| Compound | Band gap (eV) |
|---|---|
| cadmium silicon diphosphide (CdSiP₂) | 2.2 |
| TbCo₉Si₄ | 0 |